Y9C4I8O (Pmmn) was studied experimentally, and its unit cell equals a = 3.842 Å, b = 29.127 Å, c = 10.803 Å, 27.47 Å³ per atom.
As measured, KHgF3 (Cmmm) is found to have a unit cell of a = 6.2 Å, b = 6.28 Å, c = 4.405 Å, 17.15 Å³ per atom.
As measured, HoN (Fm-3m, film) is found to have a unit cell of a = 4.871 Å.
As measured, TaB2 (P6/mmm) is found to have a unit cell of a = 3.097 Å, c = 3.225 Å, 8.93 Å³ per atom.
As measured, CsPbCO3F (P-6m2, 213 K) is found to have a unit cell of a = 5.393 Å, c = 5.116 Å.
As measured, SnH9C6N2Cl3O5 (P-1, 120 K) is found to have a unit cell of 12.87 Å³ per atom.
As measured, NbRh3 (Pm-3m) is found to have a unit cell of a = 3.865 Å, 14.43 Å³ per atom.
ScVSe2O8 (P21/c, 298 K) was studied experimentally, and its unit cell equals 13.42 Å³ per atom.
CuH5C2IN (C2/c, 150 K) was studied experimentally, and its unit cell equals 12.18 Å³ per atom.
CsMnC3S3N3 (P21/c, 20 K) was studied experimentally, and its unit cell equals 21.58 Å³ per atom.
As measured, Pb0.667Cd0.333F2 (Fm-3m) is found to have a unit cell of a = 5.732 Å.
C7H6CuIN4 (C2, 200 K) was studied experimentally, and its unit cell equals 12.37 Å³ per atom.
As measured, AgCON (R-3) is found to have a unit cell of a = 15.39 Å, c = 5.713 Å, 16.27 Å³ per atom.
As measured, Mn5PB2 (I4/mcm, powder, 295 K) is found to have a unit cell of a = 5.533 Å, c = 10.475 Å.
As measured, C8H10NO3 (P-1, 173 K) is found to have a unit cell of 9.26 Å³ per atom.
As measured, EuBr3 (Cmcm, powder) is found to have a unit cell of c = 9.115 Å.